The conduction band of SrPd3O4 lies around 0.22 eV above its valence band.

What is the energy gap of P2Pd3S8? It is about 2.12 eV.

For palladium sulfide (PdS), the energy gap is approximately 1.6 eV.

E_g(H4Pb3C4Br4O4) = 3.71 eV.

Elemental lead is a metallic conductor, and has no energy gap.

It takes 0.28 eV to lift an electron across the energy gap of Pb0.94Ge0.06Se.